Reported measurements

## PrMnSi2 (Cmcm, of the Pr moments, at 2 K, by neutron diffraction, on a powder, for Pr)
Lab-measured results
magnetic order: antiferromagnetic

## AuCrS2 (R-3m, in double stripes within the Cr layers, at low temperature)
Lab-measured results
magnetic order: antiferromagnetic

## InRh2U2 (P4/mbm)
Lab-measured results
magnetic order: none

## TbNi4Co (P6/mmm, hexagonal CaCu5-type)
Lab-measured results
magnetic order: ferromagnetic

## Ce3Ni2Sn7 (Cmmm, of the Ce moments, by resistivity and magnetisation, for Ce)
Lab-measured results
magnetic order: antiferromagnetic

## CdCr2O4 (Fd-3m, in a spiral, with the crystal distorted to tetragonal, by spherical neutron polarimetry, at low temperature)
Lab-measured results
magnetic order: antiferromagnetic

## Gd (P63/mmc, hexagonal close packed)
Lab-measured results
magnetic order: ferromagnetic

## La0.5Pr0.5Fe11.4Si1.6 (Fm-3c, cubic NaZn13 type)
Lab-measured results
magnetic order: ferromagnetic

## NdCoGe (P4/nmm, of the Nd moments, in ferromagnetic layers stacked + + - - along c, by neutron diffraction, on a powder, at low temperature, for Nd)
Lab-measured results
magnetic order: antiferromagnetic

## FeVO4 (P-1, of the Fe moments, in a helical pattern, at 2 K, by neutron diffraction, on a single crystal, for Fe)
Lab-measured results
magnetic order: antiferromagnetic

## Sr2YRuO6 (P21/c, monoclinic double perovskite P21/n)
Lab-measured results
magnetic order: antiferromagnetic

## CaMnBi2 (P4/nmm, layered 112-type pnictide)
Lab-measured results
magnetic order: antiferromagnetic

## NiWO4 (P2/c, monoclinic wolframite)
Lab-measured results
magnetic order: antiferromagnetic

## Mn3Sb (Pm-3m, in a triangular pattern of equal moments, by neutron diffraction)
Lab-measured results
magnetic order: antiferromagnetic

## H3Pu (P63/mmc, by magnetic susceptibility)
Lab-measured results
magnetic order: ferromagnetic

## Ni(OH)2 (P-3m1, powder, beta, layered brucite type)
Lab-measured results
magnetic order: antiferromagnetic

## FeNbO4 (P2/c, powder, monoclinic, ordered wolframite type)
Lab-measured results
magnetic order: antiferromagnetic

## GeRhYb (Pnma, at low temperature)
Lab-measured results
magnetic order: antiferromagnetic

## Ce2RhSi3 (P6/mmm, AlB2-derived hexagonal)
Lab-measured results
magnetic order: antiferromagnetic

## RbNiF3 (P63/mmc, at 4.2 K, from magnetic and optical data, on a single crystal)
Lab-measured results
magnetic order: ferrimagnetic

## MnV2O4 (Fd-3m, noncollinear, with the V moments canted, at 5 K, by neutron diffraction, on a powder)
Lab-measured results
magnetic order: ferrimagnetic

## ClMnS2Sb (Pnma, at 1.5 K, by neutron diffraction)
Lab-measured results
magnetic order: antiferromagnetic

## Dy2O3 (Ia-3)
Lab-measured results
magnetic order: antiferromagnetic

## Fe2O3 (Pna21, powder, epsilon, orthorhombic, 200 K)
Lab-measured results
magnetic order: ferrimagnetic

## CeAgAs2 (Pbcm, orthorhombic ordered variant of HfCuSi2 type)
Lab-measured results
magnetic order: antiferromagnetic

## Y2Ru2O7 (Fd-3m, with k = 0, by diffraction, at low temperature)
Lab-measured results
magnetic order: antiferromagnetic

## NdMn2Si2 (I4/mmm, with both Nd and Mn moments ordered, at 10 K, by magnetisation, on a polycrystal)
Lab-measured results
magnetic order: ferromagnetic

## Ce2PdIn8 (P4/mmm, down to 0.35 K, by heat capacity and resistivity, on a polycrystal)
Lab-measured results
magnetic order: none

## PrSiRu (P4/nmm, of the Pr moments, in ferromagnetic layers coupled antiferromagnetically along c, by neutron diffraction, at low temperature, for Pr)
Lab-measured results
magnetic order: antiferromagnetic

## FeHO2 (Cmc21)
Lab-measured results
magnetic order: antiferromagnetic

## Cr5S6 (P-31c, with a ferrimagnetic phase at higher temperatures, from magnetisation curves)
Lab-measured results
magnetic order: antiferromagnetic

## HoTe3 (Cmcm, in a collinear up-up-down-down pattern within each layer, at 1.5 K, by neutron diffraction, on a single crystal)
Lab-measured results
magnetic order: antiferromagnetic